What is the band gap of LaOCuSe? It is approximately 2.8 eV.

Cu0.735Ga0.71Ge0.285S2 exhibits a band gap of 2.11 eV.

Cu2ZnSn0.1Ge0.9S4 has a wider band gap (2.2 eV) than Cu2CdGeS0.8Se3.2 (1.45 eV).

It takes around 1.86 eV to lift an electron across the band gap of Ba2ThCu2S5.

NdCuO2 (Eg = 3.14 eV) is a wide-gap material.

How wide is the band gap in CuIn0.88Ga0.12Se2? It's around 1.02 eV.

Cu3Sn has no band gap: it is a metal.

SrLaCuS3 is known to have a band gap of 1.86 eV.

CuIn5Se8 is known to have a band gap of about 1.32 eV.